La3Ru8B6 is a metal (Eg = 0 eV).

For LaYbS3, Eg = 1.6 eV.